CeCd3P3 and CdAg2(PS3)2 have band gaps of 0.75 and 2.49 eV, respectively. What is the band gap of Zn0.11Cd0.89Se? It is 1.82 eV. The conduction band of cadmium thioaluminate (CdAl2S4) lies around 4.2 eV above its valence band. Cadmium thiogermanate possesses a band gap of 2.52 eV. What is the band gap of CaHg? It has none, as it is a metal.